Cu0.675Ga0.62Ge0.365S2
Band gap: 2.24 eV

Cu3TiO4
Band gap: 2.15 eV

Cu2Lu
Band gap: 0 eV

Cu0.8Ni0.2
Band gap: 0 eV

Rb3Cu8S6
Band gap: 0 eV

Cu2Sn3S7
Band gap: 0.93 eV

Cu0.75Ni0.25
Band gap: 0 eV

Cu2BaSnSeS3
Band gap: 1.8 eV

copper germanium sulphide (Cu2GeS3)
Band gap: 1.59 eV

Cu2EuGeS4
Band gap: 2.32 eV